Experimental results

- YbAl2 (Fd-3m, polycrystal, 295 K): Nuclear quadrupole coupling constant eQVzz/h (magnitude; sign not measured) of isolated trace 111Cd probe atoms on the Al site of YbAl2, at ambient pressure and room temperature. It measures the local electric field gradient at Cd, and was fitted as axially symmetric (eta = 0); Q = 0.83 b, uncertainty 0.3 MHz: value (measured) 14 MHz
- CsCdF3 (Pm-3m): Isotropic 19F superhyperfine constant A_s (uncertainty 5 MHz) of the equatorial fluorines around dilute Cu2+ on the Cd site of CsCdF3, in the Jahn-Teller elongated CuF6 unit at low temperature; it measures the unpaired spin transferred from Cu to F 2s orbitals and is larger for a shorter equatorial Cu-F bond: value (measured) 160 MHz